Reported measurements

[experimental] MnGe (P213, powder, 295 K): Highest pressure at which the high-spin and low-spin states coexist at room temperature, in the first-order isostructural spin transition seen as a kink in volume against pressure: value = 7.2 GPa
[experimental] NbTe2 (C2/m): Approximate hydrostatic pressure at which NbTe2 changes from the 1T'' structure (C2/m, double zigzag Nb chains) to the 1T' structure (P21/m, single zigzag chains), with collapse of the charge density wave: value = 20 GPa
[experimental] BN (P63mc, powder, 295 K): Resistance of wurtzite BN's cell volume to pressure, -V dp/dV at zero pressure (isothermal bulk modulus), fitted to volumes measured up to about 20 GPa at room temperature with dB0/dp fixed at 4 (positive means the volume shrinks under pressure; uncertainty 5 GPa): value = 392 GPa
[experimental] ZnAu2C4N4 (P6222, alpha polymorph, hexagonal, quartz-like): displacive phase transition under hydrostatic pressure: value = 1.8 GPa
[experimental] Ga2O3 (C2/m, powder): Pressure at which the CaIrO3-type (Cmcm) phase of Ga2O3 was seen after laser heating, starting from C2/m powder. It forms from the intermediate Rh2O3(II) phase, which persists to 108 GPa at 2300 K, so this is an upper bound on that transition pressure: value = 164 GPa
[experimental] ThO2 (Fm-3m, 295 K): Upper end of the 20 to 30 GPa pressure range in which ThO2 transforms from fluorite to the cotunnite (Pnma) structure at room temperature: value = 30 GPa
[experimental] AlH3 (R-3c): Approximate pressure up to which the rhombohedral alpha phase of AlH3 persists on compression before changing structure: value = 60 GPa
[experimental] Dy (P63/mmc, 295 K): Pressure at which hcp Dy is first seen to have changed to the Sm-type (R-3m) structure, on compression at room temperature; hcp is the stable form below it: value = 6 GPa
[experimental] La3(NiO3)2 (I4/mmm): Pressure at which semiconducting La3Ni2O6 becomes metallic (its transport gap closes on compression), from resistance against temperature in a diamond anvil cell: value = 6.1 GPa
[experimental] TaTe2 (C2/m): Pressure at which the transition of TaTe2 to its low-temperature charge-density-wave superstructure is no longer detectable in resistance; the transition temperature, about 175 K at ambient pressure, falls as pressure rises: value = 1.32 GPa
[experimental] Te2Mo (P21/m): Zero-pressure bulk modulus B0 = -V dP/dV of monoclinic 1T'-MoTe2, from a fourth-order Birch-Murnaghan fit of cell volume against pressure up to 8.4 GPa (uncertainty 2 GPa, with B' = 15): value = 24 GPa
[experimental] Ag2HgI4 (I-4, 295 K): Approximate applied pressure (compression in a high-pressure cell, not biaxial strain) at which Ag2HgI4 dissociates into 2 AgI + HgI2; about the same from 295 to 370 K: value = 0.7 GPa